Band gap
- Rb₂PdC₂: 2.77 eV
- PdSSe: 0.65 eV
- Al₂NpPd₅: 0 eV
- Pd₃Bi₂Se₂: 0 eV
- CaPd₂Bi₂: 0 eV
- Ta₂PdSe₆: 0 eV